U₃Ir is a metal, with no gap.

What is the gap of IrLaSi₂? It has none, as it is a metal.

The valence and conduction bands of calcium iridate (CaIrO₃) are separated by 0.34 eV.

IrCr₃ has no gap: it is a metal.

Another example is Rb₂InP₂S₇, with a gap of 3.23 eV.

InRh₂U₂ is metallic, so its gap is 0 eV.